Cobalt chromite (CoCr2O4) is a semiconductor whose band gap is 2.5 eV. The accepted value for the band gap of CuSnCrS4 is about 0.9 eV.